Bandgap
- copper indium telluride (CuInTe₂): 0.95 eV
- Cu0.2Ag0.8InTe2: 0.93 eV
- Ag₂In₂SiSe₆: 1.68 eV
- YbInCu₄: 0 eV
- Cs₂InAgBr₆: 2.36 eV
- indium monoarsenide: 0.36 eV